formula & method & band gap [eV] \\
\hline
NiC2(SN)2 (C2/m, powder, diffuse reflectance) & experiment & 2.5 \\
SnSe0.87S0.1I0.03 (Pnma, orthorhombic layered solid solution, diffuse reflectance, 300 K) & experiment & 0.9 \\
Cd0.97Be0.03Te (F-43m, piezoelectric photothermal spectroscopy) & experiment & 1.6 \\
CoP2 (P21/c, powder, temperature dependence of resistivity) & experiment & 0.3 \\
AgSbO3 (Fd-3m, powder, spectroscopic ellipsometry) & experiment & 2.3 \\
SrTiO3 (Pm-3m, film, spectroscopic ellipsometry) & experiment & 3.4 \\
Ba0.35Sr0.65Si2 (Pnma, diffuse reflectance) & experiment & 1.1 \\
Li2CdGeS4 (Pmn21) & experiment & 3.1 \\